For MoP, the band gap is zero. Ga₂Mo₂C is a metal ($E_g$ = 0 eV). The band gap of Ag₂MoO₄ (3.38 eV) is narrower than that of La₂Mo₃O₁₂ (3.6 eV).